Measured properties

- BaZnSO (Cmcm, powder, diffuse reflectance): band gap (experimental) 3.9 eV